Cs(SbS₂)₂
Band gap: 2.05 eV

PbGa₂S₄
Band gap: 2.38 eV

Zr₂SC
Band gap: 0 eV

Fe₂SiS₄
Band gap: 1.54 eV

Nd₂S₃
Band gap: 2.65 eV

BaCdGeS₄
Band gap: 2.58 eV